Take the band gap of Ba2MgMoO6 to be 2.7 eV.

Ba3Sc2Ag2Se2O5 is a semiconductor with a band gap of around 2.58 eV.